Experiments find that C8H20Cl4Se2Sn (P21/c, 120 K) has a unit cell of 11.9 Å³ per atom.
Experiment gives Ce0.67Sn0.33O2 (Fm-3m) a unit cell of a = 5.38 Å.
Experiments find that La0.9Sr0.1TiO3 (Pnma) has a unit cell of c = 5.59 Å.
Experiments find that TaNbVTiAl0.6 (Im-3m, BCC solid solution) has a unit cell of a = 3.23 Å.
Experiments find that Ba4NaAl2B8Br3O18 (P42nm, 296 K) has a unit cell of a = 12.14 Å, c = 6.82 Å, 14.0 Å³ per atom.
Experiments find that Mn2GeO4 (Pnma, powder, olivine, Pnma setting, 4.5 K) has a unit cell of a = 10.69 Å, b = 6.29 Å, c = 5.06 Å.
Experiment gives Ta2Mn3O8 (I41/a, 100 K) a unit cell of a = 11.21 Å, c = 9.77 Å, 11.8 Å³ per atom.
Experiments find that HgS (F-43m) has a unit cell of a = 5.86 Å, 25.1 Å³ per atom.
Experiments find that C9H9ClO3 (P21, 122 K) has a unit cell of a = 6.38 Å, b = 6.97 Å, c = 10.51 Å.
Experiment gives CaFe2P2 (I4/mmm) a unit cell of a = 3.85 Å, c = 9.98 Å, 14.8 Å³ per atom.
Experiment gives Ba3(VO4)2 (R-3m, powder) a unit cell of a = 5.78 Å, c = 21.32 Å.
Experiments find that CdAu (P3) has a unit cell of a = 8.1 Å, c = 5.79 Å, 18.3 Å³ per atom.
Experiment gives NaZnVHP2O9 (P21/c, powder, monoclinic, 15 K) a unit cell of a = 8.52 Å, b = 8.93 Å, c = 9.1 Å.
Experiment gives MnSb2O6 (P321, powder, trigonal chiral layered, hexagonal setting) a unit cell of a = 8.8 Å, c = 4.73 Å.
Experiment gives Sb2O5 (C2/c) a unit cell of 11.4 Å³ per atom.
Experiment gives YTaO4 (P2/c, powder, M' monoclinic, P2/a setting, 300 K) a unit cell of a = 5.3 Å, b = 5.46 Å, c = 5.11 Å.